GaTe0.65Se0.35's bandgap is around 1.8 eV. The valence and conduction bands of In0.821Ga0.179As are separated by 0.54 eV.